By experiment, one obtains for Ca0.979Zn0.917Mg0.067Fe0.034Mn0.003C2O6 (R-3) a unit cell of a = 4.818 Å, c = 16.029 Å.